Band gap
- Dy2Mo2O7: 0.17 eV
- dysprosium oxide (Dy2O3): 5.0 eV